How wide is the bandgap in Ba₃ScInO₅Cu₂S₂? It's around 2.41 eV.

Going from BaSF to BaAl₂B₂O₇, the bandgap rises from 2.7 eV to 6.19 eV.

It takes approximately 2.63 eV to lift an electron across the bandgap of barium chromate.

Sr0.98Ba0.02SnO3 exhibits a bandgap of 3.97 eV.

The bandgap in Ba₈Al₂IrO₁₄ amounts to 0.7 eV.